Tb2Al3Si2 has no energy gap: it is a metal.

The accepted value for the energy gap of Tb4GaSbS9 is about 2.44 eV.

Terbium(IV) oxide has an energy gap of 2.0 eV.

How wide is the energy gap in terbium(III) oxide (Tb2O3)? It's 3.8 eV.

Take the energy gap of TbMn2O5 to be approximately 1.4 eV.

The energy gap of Tb4Ti(SeO)4 is approximately 0.33 eV.